Values from experiment

- ZrO2 (P42/nmc, powder, 295 K): Pressure derivative dB/dP of the bulk modulus of tetragonal zirconia with 3 mol% Y2O3 (positive means stiffening under hydrostatic compression), from a third-order Birch-Murnaghan fit with B0 = 170 GPa: value (experimental) 6.4 1
- Al2SiO5 (Pnnm): Pressure derivative of the isothermal bulk modulus of andalusite, K' = dK/dP at zero pressure (positive: stiffens), from a third-order Birch-Murnaghan fit with K0 = 144.2 GPa to volumes between 1 bar and 9.8 GPa: value (experimental) 6.8 1
- BaTiO3 (P63/mmc, 6-layer polytype, powder, 295 K): Fraction of the face-sharing anion site (O1, 6h) occupied by hydride in 6H-BaTiO2.54H0.46 at room temperature; the corner-sharing site (O2, 12k) stays fully occupied by oxygen: value (experimental) 0.46 1
- SnO2 (P42/mnm): Mode Grüneisen parameter (B/ω)(dω/dP) of the soft B1g Raman mode near 119 cm-1 under hydrostatic pressure (negative: frequency falls under compression): value (experimental) -8.56 1
- Tb2O3 (Ia-3, powder, C-type cubic bixbyite, 300 K): B0', third-order Birch-Murnaghan: value (experimental) 2.1 1
- Ag (Fm-3m): Gauge factor (dR/R)/strain of macroscopic silver wires stretched along their length (uniaxial, not biaxial), +/- 0.13; positive means the resistance rises under tension. It is for the resistance, so it includes the wire's change of length and cross-section: value (experimental) 3.35 1
- Co(NiS2)2 (Fd-3m, powder, 298 K): Ni-on-Co antisite content at 25 °C: refined Ni fraction of the octahedral (16d) site, ±0.005, with the tetrahedral site fixed at full Ni. It is 0.5 in ideal inverse-spinel CoNi2S4 and any excess is Ni in place of Co; the authors read this value as no evidence of antisite disorder: value (experimental) 0.511 1
- SiO2 (P3221): Pressure derivative dK/dP of the isothermal bulk modulus of quartz at zero pressure, from hydrostatic compression to 61.4 kbar with K0 fixed at 0.371 Mbar; positive means stiffening under pressure: value (experimental) 6.2 1
- BeTe (F-43m, powder): Volume of zinc-blende BeTe at the onset of its pressure-induced transition to the NiAs type, as a fraction of its zero-pressure volume (Vt/V0): value (experimental) 0.715 1
- BaSO4 (Pnma, powder, barite-type orthorhombic, 300 K): B0', third-order Birch-Murnaghan, He medium: value (experimental) 4.82 1
- SnO2 (P42/mnm, film, 100 nm): Ratio of out-of-plane to in-plane strain, -(strain along c)/(strain in the (001) plane), under biaxial compression of up to about 0.6%; positive means c lengthens as the plane is compressed: value (experimental) 0.67 1
- C (Fd-3m): Pressure derivative of the bulk modulus, dB/dP, from sound speeds under hydrostatic pressure up to 0.2 GPa (uncertainty 0.5); positive means stiffening under compression: value (experimental) 4 1
- SrO (Fm-3m, polycrystal): refractive index near 600 nm of the rock-salt phase compressed to 32 GPa (to 1%), against 1.8695 at 1 atm: value (experimental) 1.89 1
- ZrO2 (P42/nmc, powder, 295 K): Pressure derivative of the bulk modulus, dB/dP at zero pressure (positive means stiffening under compression), of tetragonal zirconia with 3 mol% Y2O3 at room temperature, fitted together with B0 = 170 GPa: value (experimental) 6.4 1
- Ni (Fm-3m, powder, 298 K): Volume ratio V/V0 of fcc Ni at 368 GPa and 298 K relative to ambient pressure (below 1: compressed): value (experimental) 0.588 1
- FeAs (Pnma, powder, orthorhombic MnP-type, 300 K): B0' from third-order Birch-Murnaghan fit to measured volumes up to 25 GPa: value (experimental) 5.7 1